Table 2. Gap of some solids
Material	Eg (eV)
AgHgAsS3	1.9
Tl2SnHgSe4	1.26
KHgC4	0
Ag6HgSiSe6	1.0